Strontium hexaaluminate is an insulator. Its bandgap is 7.6 eV. Another example is Sr(RuO₃)₂, with a bandgap of 0.4 eV.